Table 1. Band gap of some solids
Material	E_g (eV)
Zn2In2S5	2.62
Zn0.83Cd0.17Se	2.49
Na6ZnS4	3.47
ZnYb2S4	2.5